Measurements on C2H3N (Cmc21, 81 K) yield a highest zone-centre phonon of 2996 cm⁻¹.

By experiment, one obtains for Zn2AsHO5 (Pnnm, powder) a highest zone-centre phonon of 3540 cm⁻¹.

Measurements on TaAs (I41md, non-centrosymmetric body-centred tetragonal, 300 K) yield a highest zone-centre phonon of 260.9 cm⁻¹.

Measurements on CrGeTe3 (R-3) yield a highest zone-centre phonon of 297.7 cm⁻¹.

Measurements on Fe2.707Mg0.253Mn0.019Al0.021O4 (Fd-3m) yield a highest zone-centre phonon of 677 cm⁻¹.

By experiment, one obtains for Ba3V4O13 (C2/c, powder) a highest zone-centre phonon of 967 cm⁻¹.

By experiment, one obtains for SnO2 (P42/mnm, rutile (cassiterite)) a highest zone-centre phonon of 773 cm⁻¹.

By experiment, one obtains for K2ReCl6 (Fm-3m, powder, cubic) a highest zone-centre phonon of 359 cm⁻¹.

By experiment, one obtains for YbVO4 (I41/amd) a highest zone-centre phonon of 901 cm⁻¹.

Measurements on KCNO (I4/mcm) yield a highest zone-centre phonon of 2167 cm⁻¹.

By experiment, one obtains for Ba2NaIO6 (Fm-3m, powder) a highest zone-centre phonon of 717 cm⁻¹.

By experiment, one obtains for NaSeCN (Pnma, powder) a highest zone-centre phonon of 2101 cm⁻¹.